Another example is Na₆ZnSe₄, with a gap of 3.0 eV. The valence and conduction bands of copper zinc germanium selenide (Cu₂ZnGeSe₄) are separated by approximately 1.63 eV.